It takes about 0.87 eV to lift an electron across the bandgap of silver bismuthate.

Ag₈SiSe₆'s bandgap is 0.97 eV.

Consider K₂Ag₂SnSe₄, which has a bandgap of around 1.8 eV.

With a bandgap of approximately 0.72 eV, AgTlSe₂ is a semiconductor.

The valence and conduction bands of Ag₆HgSiSe₆ are separated by approximately 1.0 eV.

Silver gallium sulfide is a semiconductor with a bandgap of approximately 2.7 eV.

The bandgap of Ag₂BaSnS₄ is 1.88 eV.

The valence and conduction bands of CsAgTeS₃ are separated by around 2.4 eV.

The bandgap is 3.72 eV in silver(I) selenite (Ag₂SeO₃), against 0.25 eV in Ag₂GeTe₃.